| Compound | Eg (eV) |
|---|---|
| Ba0.999Eu0.001ClI | 6.26 |
| EuNi2P2 | 0 |
| Cs2AgF4 | 2.2 |
| caesium fluoride | 9.9 |
| potassium trifluoronickelate (KNiF3) | 6.2 |
| silver monofluoride | 2.8 |
| BiB2O4F | 4.43 |
| barium fluoride | 10.59 |
| tantalum dioxide fluoride (TaO2F) | 4.1 |
| rubidium fluoride (RbF) | 10.3 |